Task: give the experimental result for UPb3 (Pm-3m, polycrystal, for U, 4.2 K).
Answer: ordered moment 1.7 μB

Task: give the experimental result for FeGe2 (I4/mcm, tetragonal Al2Cu type, for Fe).
Answer: ordered moment 1.2 μB

Task: give the experimental result for Gd2Mo2O7 (Fd-3m, powder, for Mo, 1.7 K).
Answer: ordered moment 0.8 μB

Task: give the experimental result for BaMnO3 (P63/mmc, powder, for Mn, 1.7 K).
Answer: ordered moment 1.31 μB